V2AsC is a metal (Eg = 0 eV). C2RhU2 is a metal, with no band gap. Chrome carbide has a band gap of 0 eV. It is a metal. Holmium nickel borocarbide is a metal (Eg = 0 eV). Scandium monocarbide has no band gap: it is a metal. C22H14 (P-1) possesses a band gap of about 1.78 eV.